Measured properties

formula & method & unit cell \\
\hline
GaP (F-43m) & experiment & a = 5.45 Å, 20.24 Å³ per atom \\
CoSe (P4/nmm, powder, 298 K) & experiment & a = 3.717 Å, c = 5.33 Å \\
C11H12S3 (P21/c, 293 K) & experiment & 11.09 Å³ per atom \\
AgBi6S9 (C2/m) & experiment & 25.48 Å³ per atom \\
Ni3TeO6 (R3, 292 K) & experiment & a = 5.109 Å, c = 13.767 Å, 10.37 Å³ per atom \\
La3Ni2O7 (Cmmm, alternating single-layer/trilayer (1313), 300 K) & experiment & a = 5.44 Å, b = 5.459 Å, c = 20.326 Å \\
NaVS2O8 (C2/m, 293 K) & experiment & 12.30 Å³ per atom \\
C3H4O (P-1) & experiment & 8.88 Å³ per atom \\
SnNb2O6 (C2/c, film, 20 nm) & experiment & a = 17.12 Å \\
Ba2SmMoO6 (I4/mmm) & experiment & a = 5.989 Å, c = 8.5 Å, 15.25 Å³ per atom \\
TbNiAl3 (Pnma, polycrystal) & experiment & b = 4.054 Å \\
C6H4Br5Mo2Se4 (R-3, 25 K) & experiment & a = 17.27 Å, c = 14.631 Å, 20.00 Å³ per atom \\